Cesium molybdenyl iodate (CsMoO3(IO3)) has a 3.1 eV band gap. AgMo6Se8 is metallic, so its band gap is 0 eV. What is the band gap of YMoB4? It is approximately 0.28 eV. What is the band gap of Ni4Mo? It has none, as it is a metal.